formula, source, value [at.% Ga]
"SnPd3 (Pm-3m, polycrystal): Largest Ga content found in the SnPd3 solid solution (Ga in place of Sn, GaxSn1-xPd3), in at.% of all atoms, in alloys annealed at 500 °C; the author calls these Pd-rich alloys very stable but not fully equilibrated", measured, 15